The energy gap in BiB₂O₄F amounts to 4.43 eV.

Going from Bi0.3Sb1.7Te3 to bismuth sulphide (Bi₂S₃), the energy gap rises from 0.2 eV to 1.3 eV.

The energy gap of Bi0.5Y0.5VO4 is approximately 2.7 eV.

The energy gap in LiBi₄Nb₃O₁₄ amounts to 3.0 eV.

Ca₄Bi₆O₁₃ possesses an energy gap of 2.82 eV.